compound, source, value [K]
"SrAl4 (I4/mmm): Incommensurate charge-density-wave ordering temperature of SrAl4 with 45% of Sr replaced by Ba, down from 236 K in undoped SrAl4", lab-measured, 105
"GeTe (R3m, polycrystal): Ferroelectric (polar rhombohedral to cubic) transition temperature of GeTe with In on 6.7% of the Ge sites, added as In2Te3 so that one cation vacancy accompanies every two In; lowered from 683 K in undoped GeTe", lab-measured, 533
"Au (Fm-3m): Curie-Weiss constant A (±10 K) of the susceptibility of dilute V impurities in fcc Au, 0.3 to 2.0 at.% V, defined by chi = mu^2/3k(T+A); positive A means a negative Weiss temperature, with the V moment quenched on cooling and no magnetic order implied", lab-measured, 290
"In (I4/mmm, polycrystal): superconducting transition temperature of In with 0.997 at.% Sn (pure In: 3.40 K)", lab-measured, 3.44